Eg(SnZrSe₃) = 1.07 eV.

What is the bandgap of Tl₄SnSe₄? It is around 1.5 eV.

The valence and conduction bands of Cu₂ZnSnSe₄ are separated by 1.0 eV.

Consider SnSe0.8Te0.2, which has a bandgap of 0.6 eV.

SnI₂ is a semiconductor whose bandgap is 2.4 eV.

The accepted value for the bandgap of Cs2SnCl2.57Br3.43 is 3.51 eV.